CuAlBrCl3 is characterized by a band gap of around 4.39 eV.

CuFeO2 is a semiconductor with a band gap of around 1.5 eV.